For Cu2SrGeS4, $E_g$ = 2.8 eV. Cu3Al2 is a metal, with no gap. Cu2ZnGeS4 (orthorhombic) is a semiconductor. Its gap is 2.1 eV. What is the gap of Cu1.96Zn0.99Ge0.28Si0.74Se4? It is 1.86 eV.